Ba2NiWO6's forbidden gap is 3.2 eV. Another example is SmHfO2N, with a forbidden gap of around 2.85 eV. For Al0.2Ga1.8O3, the forbidden gap is 4.79 eV. BaZr0.5Sn0.5O3 possesses a forbidden gap of around 4.2 eV. BiCuSO is a semiconductor with a forbidden gap of around 1.07 eV. SrTi(PO4)2 possesses a forbidden gap of 3.6 eV. What is the forbidden gap of La3NbO7? It is 3.9 eV. NaVO3 (Eg = 3.1 eV) is a wide-gap material. The forbidden gap of Cd2Os2O7 (0.08 eV) is narrower than that of CeScO3 (2.91 eV).